NaH4C3N3O4 is an insulator whose band gap is approximately 5.06 eV.

How wide is the band gap in K2Fe4O7? It's approximately 1.44 eV.

The band gap of KBiO3 is around 2.04 eV.

Consider MgO, which has a band gap of approximately 7.8 eV.

Ti4O7 exhibits a band gap of about 0.25 eV.

For SrO, the band gap is approximately 5.8 eV.